formula, source, unit cell
"KIrF6 (R-3, powder)", lab-measured, a = 7.474 Å
La5Ga3 (P4/ncc), lab-measured, "a = 8.068 Å, c = 14.756 Å, 30.02 Å³ per atom"
"Na24Si136 (Fd-3m, powder, clathrate-II, 300 K)", lab-measured, a = 14.712 Å
ZnGa2S4 (I-42m), lab-measured, "a = 5.278 Å, c = 10.418 Å"
CdAl2Se4 (I-4), lab-measured, c = 10.719 Å
"DyRh6Si4 (P-6m2, powder)", lab-measured, "a = 6.964 Å, c = 3.746 Å"
"MoPb5O8 (P21/c, 293 K)", lab-measured, 18.83 Å³ per atom
GdNiSn (Pnma), lab-measured, "a = 7.237 Å, b = 4.48 Å, c = 7.683 Å, 20.76 Å³ per atom"
YSi2Ni2 (I4/mmm), lab-measured, "a = 3.959 Å, c = 9.55 Å, 14.97 Å³ per atom"
"Ca2Fe2O5 (Pnma, powder, 295 K)", lab-measured, "a = 5.426 Å, c = 5.597 Å"
"ErCo4Ga (P6/mmm, 295 K)", lab-measured, "a = 4.963 Å, c = 4.024 Å"
"TbH14C6O12Cl (C2, 291 K)", lab-measured, 10.78 Å³ per atom